With a band gap of about 1.0 eV, Ag6HgSiSe6 is a semiconductor. K0.8Fe1.6Se2 is characterized by a band gap of around 0.5 eV.